For LuSi, the bandgap is zero. UAl2Si2 is metallic, so its bandgap is 0 eV. Ca2Si5N8 has a 4.96 eV bandgap. Cu6Si6O18 (E_g = 3.52 eV) is a wide-gap material.